The band gap is 2.83 eV in SrZnSnS4, against 0.61 eV in Ge0.946Sn0.054.

The conduction band of Cs2Sn0.5Ti0.5Br6 lies 1.82 eV above its valence band.

For La2Au3Sn6, the band gap is zero.

CsSn2Br5 is a wide-gap material whose band gap is 3.3 eV.

The band gap is 4.16 eV in SrSnO3, against 2.2 eV in SnS2.

The valence and conduction bands of Pb0.83Sn0.17Se are separated by around 0.11 eV.

SrSn0.8Al0.2O3 possesses a band gap of 4.0 eV.

Cs2SnCl5.6Br0.4 has a 3.87 eV band gap.